Table 1. Band gap of some solids
Material	$E_g$ (eV)
titanium disilicide	0
ScRuSi	0